Forbidden gap
- MnPt: 0 eV
- K₂PtI₆: 1.36 eV